Forbidden gap
- MgTa2O6: 4.28 eV
- BaSrTa2(NO2)2: 1.95 eV
- Ta2N: 0 eV
- Sr2YTaO6: 4.7 eV
- TaSb2: 0 eV
- TaON (P21/c): 2.4 eV
- KTaN2: 2.5 eV
- RbNdTa2O7: 4.54 eV
- TaAl3: 0 eV
- PtTa: 0 eV